compound & method & magnetic order \\
\hline
CoCO3 (R-3c, canted, with a weak spontaneous moment) & experiment & antiferromagnetic \\
Ce7Rh3 (P63mc, at 4.2 K, from magnetisation curves, on a polycrystal) & experiment & ferromagnetic \\